Laboratory data

Q: What band gap has been measured for Ga2O3 (Pna21, film, kappa, orthorhombic, XPS energy loss onset)?
A: 5.1 eV.

Task: give the experimental result for Rb2PtI6 (Fm-3m, powder).
Answer: band gap 1.3 eV

Task: give the experimental result for Cu2CdGeS0.8Se3.2 (Pmn21, quantum-efficiency edge, 295 K).
Answer: band gap 1.4 eV

Q: What band gap has been measured for Li6PS5I (F-43m, powder, UV-vis diffuse reflectance)?
A: 3.9 eV.

Task: give the experimental result for GaSeB0.005 (P63/mmc, optical absorption, 295 K).
Answer: band gap 2.0 eV

Task: give the experimental result for Ag3PS4 (Pmn21, powder, diffuse reflectance).
Answer: band gap 2.4 eV

Task: give the experimental result for Al2(FeSi)3 (P-1, polycrystal, Arrhenius plot of resistivity).
Answer: band gap 0.2 eV

Q: What band gap has been measured for Si(Bi3O5)4 (I23, spectroscopic ellipsometry)?
A: 3.2 eV.

Q: What band gap has been measured for BPS4 (Ibam, UV-vis-NIR spectroscopy)?
A: 3.3 eV.

Q: What band gap has been measured for BaSrInO3F (P4/nmm, diffuse reflectance)?
A: 4.1 eV.

Task: give the experimental result for In3As1.989P1.011 (F-43m, Varshni Eg(0) from temperature-dependent transmission and photoluminescence, 0 K).
Answer: band gap 0.7 eV

Q: What band gap has been measured for Si3N4 (Fd-3m, powder, cubic spinel, soft X-ray absorption and emission spectroscopy)?
A: 4.8 eV.

Task: give the experimental result for ZnSe (F-43m, film, UV-vis absorption).
Answer: band gap 2.7 eV

Q: What band gap has been measured for CuSe2Cl (P21/c)?
A: 1.4 eV.

Q: What band gap has been measured for Zn0.929Sb0.071O (P63mc, film, transmittance and reflectance)?
A: 3.2 eV.

Task: give the experimental result for ZnP2 (P41212, indirect absorption edge, 300 K).
Answer: band gap 2.1 eV

Task: give the experimental result for SnS2 (P-3m1, XPS and inverse photoemission).
Answer: band gap 2.3 eV

Q: What band gap has been measured for Al2Ru (Fddd, polycrystal, 95% dense, Arrhenius fit of resistivity above 500 K)?
A: 0.3 eV.

Task: give the experimental result for WS2 (R3m, film, 1 layer, UPS and inverse photoemission).
Answer: band gap 2.4 eV

Task: give the experimental result for ZnO (P63mc, film, 30 nm, wurtzite, UV-Vis transmittance).
Answer: band gap 3.4 eV

Q: What band gap has been measured for Al0.81In0.19N (P63mc, polarised optical transmission, along c)?
A: 4.2 eV.

Task: give the experimental result for GaSe0.34Te0.66 (P63/mmc, nanostructure, photoluminescence peak, 295 K).
Answer: band gap 1.4 eV

Q: What band gap has been measured for BaBrF (P4/nmm, excitation spectrum threshold)?
A: 8.3 eV.

Q: What band gap has been measured for GeS (Pnma, nanostructure, layered orthorhombic, polarised optical absorption, 300 K)?
A: 1.6 eV.

Task: give the experimental result for W0.98Zn0.02O3 (P21/c, doped, monoclinic, UV-Vis diffuse reflectance).
Answer: band gap 3.1 eV

Q: What band gap has been measured for MgZn3O4 (P63mc, optical absorption)?
A: 3.8 eV.

Task: give the experimental result for FeSb2 (Pnnm, orthorhombic marcasite-type, infrared reflectivity, 10 K).
Answer: band gap 0.031 eV

Q: What band gap has been measured for Cs2SnI2Br4 (Fm-3m, from diffuse reflectance spectra)?
A: 1.6 eV.

Q: What band gap has been measured for SrFeO3 (Pm-3m, film, ellipsometry (0.36-4.76 eV))?
A: 0.0 eV.

Task: give the experimental result for AlN (P63mc, film, wurtzite, UV-visible transmission).
Answer: band gap 6.0 eV

Task: give the experimental result for FeZnMo3O8 (P63mc, polar hexagonal A2Mo3O8 (kamiokite type), Fe on octahedral site, Zn on tetrahedral site, optical transmittance).
Answer: band gap 1.2 eV

Task: give the experimental result for In0.82Ga0.18As (F-43m, photoluminescence, 12 K).
Answer: band gap 0.5 eV